The band gap of Al(FeB)₂ is 0 eV, as it is metallic. Take the band gap of FeOCl to be about 1.9 eV. For TlFeTe₂, Eg = 0.42 eV. Sr₃Fe₂Cl₂O₅ is characterized by a band gap of 2.2 eV. FeP₂ has a 0.37 eV band gap. What is the band gap of NdFeO₃? It is around 2.06 eV.